- LaH8C2P2O6 (P-1, 293 K): unit cell (experimental) 10.8 Å³ per atom
- BaB2H14N2 (Pnc2, 248 K): unit cell (experimental) a = 6.78 Å, b = 6.72 Å, c = 8.7 Å, 10.4 Å³ per atom
- Na5Er(WO4)4 (I41/a, powder, 300 K): unit cell (experimental) a = 11.43 Å, c = 11.32 Å
- ZnCu3(OH)6Cl2 (R-3m, herbertsmithite, rhombohedral, hexagonal setting): unit cell (experimental) a = 6.83 Å, c = 14.07 Å
- C4H11O2N2I (P21/c, 120 K): unit cell (experimental) 10.2 Å³ per atom
- CsRe3Se4Br2 (P21/c): unit cell (experimental) 27.4 Å³ per atom
- Sr0.64Ca0.36CuO2 (Cmcm, 296 K): unit cell (experimental) a = 3.47 Å, b = 16.16 Å, c = 3.88 Å
- Ba3Mn2O8 (R-3m, powder, trigonal R-3m, hexagonal setting): unit cell (experimental) c = 21.44 Å
- YbAg1.053Mg0.947 (Pnma): unit cell (experimental) a = 7.54 Å, b = 4.46 Å, c = 8.87 Å
- Cu1.92Zn0.98Ge0.18Si0.85Se4 (Pc): unit cell (experimental) b = 6.74 Å
- Sr5Sb3 (Pnma, 130 K): unit cell (experimental) a = 13.17 Å, b = 10.1 Å, c = 8.73 Å, 36.3 Å³ per atom
- C8H6AgN4 (P-1, 295 K): unit cell (experimental) 12.0 Å³ per atom